Table 1. Energy gap of some solids
Material	$E_g$ (eV)
Rb2TeBr6	2.19
CuBaSiTe3	1.65